Ni₃(PO₄)₂ exhibits a band gap of about 4.74 eV. The band gap of Li₂Ti₆O₁₃ is 3.52 eV. E_g(Sr3.00N0.92O0.060Sb1.00) = 1.15 eV. With a band gap of 1.35 eV, HoMnO₃ is a semiconductor. The band gap of La₅Ti₂CuS₅O₇ is 1.9 eV. The conduction band of LaOBr lies approximately 5.35 eV above its valence band.